Going from MgSrSnSe4 to Sr3Al2O6, the band gap rises from 1.8 eV to 6.3 eV. It takes about 6.1 eV to lift an electron across the band gap of SrY2O4. For SrCaTa2(NO2)2, the band gap is around 2.35 eV.